| Material | Eg (eV) |
|---|---|
| BiSbYO₄Cl | 2.35 |
| Y4O4Se2.83 | 1.28 |
| Ge₁₀Ir₄Y₅ | 0 |
| CuY | 0 |